E_g(Li3Bi) = 0.7 eV. CsLiMoO4 is a wide-gap material with a band gap of 4.2 eV. Another example is LiNb0.55Ta0.45O3, with a band gap of around 3.97 eV. LiSn is a metal (E_g = 0 eV). Li0.5Ag0.5GaSe2 possesses a band gap of 2.2 eV. The accepted value for the band gap of Li2HgGeSe4 is approximately 2.27 eV. LiMgN has a 3.3 eV band gap. Li3InP2 and Li3AlP2 have band gaps of 1.99 and 2.75 eV, respectively. For Li, the band gap is zero.